Energy gap
- CsHgYSe3: 2.54 eV
- Y3GaO6: 5.49 eV
- Ba2YTaO6: 4.6 eV
- Y2C2Br2: 0 eV
- Al2Y: 0 eV
- YVO3: 1.7 eV